Take the band gap of SrBiClO2 to be 3.5 eV.

How wide is the band gap in Cs3Sb0.96Bi1.04Cl9? It's around 2.83 eV.

Nb3Bi is a metallic conductor, and has no band gap.

KBiO3 exhibits a band gap of 2.04 eV.

Cu3BiS3 possesses a band gap of about 1.2 eV.

The band gap in Bi1.5Sb0.5Te1.7Se1.3 amounts to about 0.24 eV.

Bi3Re3O11 is a metallic conductor, and has no band gap.

The band gap of Ba2Bi3 is 0 eV, as it is metallic.

CsBiGeS4 (Eg = 2.28 eV) is a semiconductor.

SrBi2Ta2O9 has a 4.0 eV band gap.